Values from experiment

TiO2 (P42/mnm, powder): Approximate Cr content at which the cell volume of Cr-doped rutile passes through a maximum; from 0 to 5% Cr, a increases, c decreases and the volume rises slightly overall | experimental | value 0.005 Cr fraction of cation sites